The bandgap is 1.92 eV for Cs₂MgSn₃Se₈, 2.24 eV for Sr₂SnSe₃F₂, 2.87 eV for CdSnSCl₂, 2.2 eV for Li₂CdSnSe₄, 0 eV for Pd₂Sn, 2.07 eV for Na₃CuSnSe₄, 1.94 eV for Cu2ZnSn0.5Ge0.5S4, 1.98 eV for Ga₂GeSnSe₆, 2.77 eV for BaHgSnS₄ and 0.7 eV for NaSn0.5Mn0.5S2.